Laboratory data

Ta2NiSe5 (C2/c, monoclinic low-temperature phase, 35 K) | measured | highest zone-centre phonon 293 cm⁻¹
Ge0.95Sn0.05 (Fd-3m, diamond cubic, biaxially strained, 300 K) | measured | highest zone-centre phonon 297 cm⁻¹